Holmium nickel borocarbide is a metal, with no band gap.

YSeBO₂ has a band gap of around 3.45 eV.

B₄Ru₄Y is a metal (Eg = 0 eV).

Ba₂Pt₉B₆ has no band gap: it is a metal.

The band gap of manganese monoboride is 0 eV, as it is metallic.

What is the band gap of uranium dodecaboride (UB₁₂)? It has none, as it is a metal.